dysprosium bismuthide
Gap: 0 eV

dysprosium
Gap: 0 eV

Dy2O2Bi
Gap: 0 eV

EuErCuS3
Gap: 1.93 eV

CsZnErSe3
Gap: 2.63 eV

SrEr2S4
Gap: 3.54 eV